## LaOMnAs (P4/nmm, ceramic, tetragonal, DC resistivity)
Experimental results
band gap: 1.1 eV

## AgGaS2 (I-42d)
Experimental results
band gap: 2.6 eV

## Pb2.2Sn0.8O4 (Pbam, optical)
Experimental results
band gap: 2.5 eV

## NbNO (P21/c, film, 40 nm, (100) face, absorption edge from transmittance and reflectance)
Experimental results
band gap: 2.3 eV

## In6Se7 (P21/m, microtransmittance, 300 K)
Experimental results
band gap: 0.7 eV

## ZnO (P63mc, film, wurtzite, UV-Vis spectroscopy)
Experimental results
band gap: 3.4 eV

## RuS1.96 (Pa-3, optical absorption)
Experimental results
band gap: 1.4 eV

## Ba2ThCu2S5 (C2/m, single-crystal optical measurement)
Experimental results
band gap: 1.9 eV

## Cd2GeO4 (Pnma, powder, photoelectrolysis spectra)
Experimental results
band gap: 3.1 eV

## Al0.41In0.03Ga0.56N (P63mc, room-temperature ellipsometry, in the basal plane)
Experimental results
band gap: 4.1 eV

## PbBiO2Cl (I4/mmm, optical absorption edge)
Experimental results
band gap: 2.5 eV

## CaSnO3 (Pnma, film, perovskite, spectroscopic ellipsometry)
Experimental results
band gap: 4.6 eV